W3Os is a metal ($E_g$ = 0 eV). W is a metal, with no band gap.